Cu2MnAl is a metal (Eg = 0 eV).

The band gap of Zr4Al3 is 0 eV, as it is metallic.

What is the band gap of Ti4AlN3? It has none, as it is a metal.

The conduction band of gadolinium aluminate lies about 7.08 eV above its valence band.

What is the band gap of TaNi2Al? It has none, as it is a metal.

KAl0.33Te1.67O6 possesses a band gap of about 2.05 eV.

CeCuAl3 is a metallic conductor, and has no band gap.

BaAl2B2O7 is an insulator whose band gap is approximately 6.19 eV.

Mo3Al2C is a metal (Eg = 0 eV).

For SrLiAl3N4, Eg = 4.7 eV.